LiBi₄Nb₃O₁₄ possesses a band gap of 3.0 eV. Sr₂ZnGe₂OS₆ has a band gap of about 3.3 eV. The band gap of AgCrO₂ is about 1.68 eV. BaZr0.96Fe0.04O3 is a wide-gap material. Its band gap is 3.4 eV.